compound	band gap (experimental) [eV]
AgSbTe2 (Fm-3m, infrared diffuse reflectance edge)	0.38